| Crystal | Eg (eV) |
|---|---|
| Pb₂V₂Se₂O₁₁ | 2.39 |
| Ca0.95Mn0.05MoO4 | 3.76 |